$E_g$(Li3AlN2) = 4.4 eV. Ca6As1.01Sb0.99N2's bandgap is 1.5 eV. The bandgap of CeN is 0 eV, as it is metallic. The valence and conduction bands of Na2FeH4C5(N2O)3 are separated by about 2.45 eV.